The gap in Hg₄BiS₂Cl₅ amounts to about 2.52 eV.

With a gap of 1.78 eV, Cu₃YS₃ is a semiconductor.

With a gap of 3.61 eV, CuBS₂ is a wide-gap material.

For NdMo₆S₈, the gap is zero.

For RbSnAsS₅, $E_g$ = 2.07 eV.

The valence and conduction bands of mercury chromium sulfide (HgCr₂S₄) are separated by approximately 1.4 eV.